Table 7. Band-gap energy of some solids
Material	$E_g$ (eV)
Ca2GeGa2S6O	3.15
GePb4Se5	0.35